Energy gap
- arsenic(II) sulfide (As₄S₄): 2.5 eV
- tungsten disulfide: 1.35 eV
- CoC₂(SN)₂: 3.2 eV
- CdSnSCl₂: 2.87 eV